CuGaS0.5Se1.5 is a semiconductor. Its band gap is 1.87 eV.

UPtGa is metallic, so its band gap is 0 eV.